| Crystal | Gap (eV) |
|---|---|
| FeGe | 0 |
| Ge10Lu5Rh4 | 0 |
| EuCdGeS4 | 2.5 |
| SrGeO3 (Pm-3m) | 2.7 |
| GeO2 (rutile) | 4.68 |
| Sr(ZnGe)2 | 0 |